- TmMn6Sn6 (P6/mmm, of the Mn moments, from the magnetisation, on a single crystal, for Mn): Néel temperature (measured) 348 K
- Co2GeO4 (Fd-3m, roughly): Néel temperature (measured) 21 K
- Ba2CoWO6 (Fm-3m, from the magnetic susceptibility, on a single crystal): Néel temperature (measured) 14 K
- VBr2 (P-3m1, by neutron powder diffraction): Néel temperature (measured) 29.5 K
- Ba2NiTeO6 (R-3m, roughly, by magnetometry, on a polycrystal): Néel temperature (measured) 8.6 K
- Ba2CoGe2O7 (P-421m, roughly, by neutron diffraction, on a single crystal): Néel temperature (measured) 6.7 K
- PrCrO3 (Pnma, of the Cr moments, by magnetometry, on a powder, for Cr): Néel temperature (measured) 239 K
- NiWO4 (P2/c, by magnetic susceptibility, on a single crystal): Néel temperature (measured) 62 K
- TmMn6Ge6 (P6/mmm, of the Mn moments, for Mn): Néel temperature (measured) 482 K
- La4Ni3O8 (I4/mmm, from the heat capacity): Néel temperature (measured) 105 K
- CuHoSb2 (P4/nmm, by neutron diffraction, on a powder): Néel temperature (measured) 4.5 K
- GdAlO3 (Pnma): Néel temperature (measured) 3.87 K
- GdCo2Zn20 (Fd-3m, of the Gd moments, by susceptibility, heat capacity and resistivity, on a single crystal, for Gd): Néel temperature (measured) 5.7 K
- Nb3NiS6 (P6322, by resistivity and magnetic susceptibility, on a single crystal): Néel temperature (measured) 95 K
- CsCoCl3 (P63/mmc, by neutron scattering): Néel temperature (measured) 20.8 K
- AlDyO3 (Pnma): Néel temperature (measured) 3.55 K
- NiO (Fm-3m): Néel temperature (measured) 523 K
- Pr2Fe2Se2O3 (I4/mmm, of the Fe moments, for Fe): Néel temperature (measured) 88.6 K
- CuWO4 (P-1): Néel temperature (measured) 23 K
- CuDySn (P63mc, by neutron diffraction, on a polycrystal): Néel temperature (measured) 5 K
- DyGeAu (P63mc, by magnetisation measurement, on a single crystal): Néel temperature (measured) 4.4 K
- Co2Si2Yb (I4/mmm, of the Yb moments, by magnetisation measurements, on a single crystal, for Yb): Néel temperature (measured) 1.75 K
- MnS (F-43m): Néel temperature (measured) 100 K
- Ce2CuGa12 (P4/nbm, roughly, from the specific heat, on a single crystal): Néel temperature (measured) 1.8 K